Table 4. Band-gap energy of some solids
Material	$E_g$ (eV)
Yb₂Ni₁₂P₇	0
Sr₂ZnSn₂OS₆	3.52
Na₆ZnSe₄	3.0
Zn	0
Zn0.88Mn0.12Te	2.32
RbZn₂BBr₂O₃	5.79